Table 1. Band gap of some solids
Material	$E_g$ (eV)
Ba3GeO	0.58
potassium iodate	4.02